formula & method & Vickers hardness [GPa] \\
\hline
BP (F-43m, polycrystal, load 4 N) & experiment & 29 \\
Tl9SmTe6 (I4/mcm, load 0.196 N) & experiment & 1.08 \\